| composition | elastic constant C15 [GPa], measured |
|---|---|
| Be2SiO4 (R-3) | 3.5 |
| NaAl(SiO3)2 (C2/c) | 4 |